How wide is the band gap in LaYbS3? It's 1.6 eV. The band gap is 2.7 eV in NaYbS2, against 1.3 eV in CeYbS3. The conduction band of ytterbium(II) telluride lies 1.8 eV above its valence band. Ytterbia (Yb2O3) has a band gap of approximately 4.9 eV. Y2Fe14B is a metal (Eg = 0 eV). For yttrium monosilicide, the band gap is zero. For YFe2SiC, the band gap is zero. YTOS has a 1.9 eV band gap. Ba2YInSe5 (Eg = 2.31 eV) is a semiconductor.